YCuTe2
Band gap: 0.6 eV

YCo2
Band gap: 0 eV